| Crystal | E_g (eV) |
|---|---|
| Cu0.65Ga0.615Ge0.375S2 | 2.36 |
| AgGaGe2Se6 | 2.15 |
| gallium(III) phosphate | 7.1 |
| gallium phosphide | 2.26 |